Band gap
- SnS1.88Se0.12: 2.01 eV
- Ba4SiSb2Se11: 1.43 eV
- BaSe: 3.7 eV
- Li2HgSnSe4: 1.93 eV
- Ga2.5As1.5Se1.5: 1.6 eV
- Hg3AsSe4I: 2.13 eV
- Pb0.94Sn0.06Se0.94Te0.06: 0.16 eV
- LaOCuSe: 2.8 eV
- Pb3Se2Br2: 1.48 eV
- K2Cu2Sn2Se6: 1.04 eV